Take the band gap of BiCuOS0.5Se0.5 to be about 0.89 eV. How wide is the band gap in Bi0.3Sb1.7Te3? It's 0.2 eV. Going from Bi4Cl3IO4 to Cs3Bi2Cl9, the band gap rises from 2.24 eV to 3.28 eV.